Take the band gap of Cs₆Sn₂Se₄(PSe₅)₂ to be around 2.09 eV. SiP has a band gap of 1.71 eV. Mn₂P is a metallic conductor, and has no band gap. LaRhP is a metal, with no band gap. Take the band gap of C₂₂H₁₈NPCuI to be about 2.3 eV. ZnGeP₂ (E_g = 2.2 eV) is a semiconductor. With a band gap of approximately 4.96 eV, Mg₃Pb₃TeP₂O₁₄ is a wide-gap material. Another example is LaZnPO, with a band gap of 1.5 eV. What is the band gap of BaCd₂P₂? It is 1.46 eV. Cd₂P₃Cl is a semiconductor. Its band gap is 1.87 eV.